Cu0.675Ga0.62Ge0.365S2 has a wider band gap (2.24 eV) than Mg2Ge0.8Si0.2 (0.71 eV).

With a band gap of approximately 1.9 eV, CsSn0.66Ge0.34Br3 is a semiconductor.

The band gap of Na2Ga2GeS6 is 3.29 eV.